Table 4. Band gap of some solids
Material	Eg (eV)
(Al0.11Ga0.89)2O3	4.88
NiAl2O4	3.34
PdAuScAl	0
Ga0.25Al0.75As	2.0